Mn₃TeO₆ is a semiconductor with a band gap of 2.6 eV.

For Ta0.5Hf0.5N0.5O1.5, the band gap is 2.27 eV.